The forbidden gap in CLYB amounts to 5.7 eV.

Take the forbidden gap of Cs2SnBr4.25Cl1.75 to be 3.33 eV.

The valence and conduction bands of Cs5P5Se12 are separated by approximately 2.17 eV.

Consider cesium tin(IV) chloride, which has a forbidden gap of 3.9 eV.

With a forbidden gap of about 0.5 eV, silver chromium diselenide is a semiconductor.

The forbidden gap of chromium thiobromide (CrSBr) is around 1.5 eV.

For erbium chromite, the forbidden gap is about 3.28 eV.

The forbidden gap of ZnCr2Se4 (1.28 eV) is narrower than that of neodymium orthochromite (NdCrO3) (3.1 eV).

Chromium antimony triselenide (CrSbSe3) has a forbidden gap of approximately 0.7 eV.